Consider Li2MgSnSe4, which has a band gap of around 2.62 eV. With a band gap of 4.13 eV, Li4GeS4 is a wide-gap material. Li0.062Ni0.938O is known to have a band gap of approximately 3.89 eV. The accepted value for the band gap of LiYF4 is 10.3 eV. Consider Li2Ti6O13, which has a band gap of 3.52 eV. Li3CuO3 and CsLiMoO4 have band gaps of 0.88 and 4.2 eV, respectively. The band gap of Li2O is 8.0 eV. Li2CoSn3S8 has a band gap of around 1.36 eV. Another example is Li2TeS3, with a band gap of approximately 1.95 eV.